The bandgap of Ag₃Sn is 0 eV, as it is metallic. AgScO₂ is characterized by a bandgap of 3.8 eV. Ag₂Ta₄O₁₁ is a wide-gap material. Its bandgap is 3.9 eV. The bandgap in Ag₂BaSiSe₄ amounts to 1.83 eV. What is the bandgap of AgSbO₃ (ilmenite)? It is about 2.4 eV. CsAgCl₂ has a wider bandgap (4.17 eV) than RbAgSe₄ (1.58 eV). Consider Li0.5Ag0.5GaSe2, which has a bandgap of around 2.2 eV. Silver(I) chromate (Ag₂CrO₄)'s bandgap is 1.8 eV. Silver indium diselenide is a semiconductor. Its bandgap is 1.23 eV.